| Crystal | Bandgap (eV) |
|---|---|
| magnesium selenide | 4.05 |
| copper magnesium tin sulfide (Cu2MgSnS4) | 1.6 |
| MnSb2S4 | 1.0 |
| Ti4MnBi2 | 0 |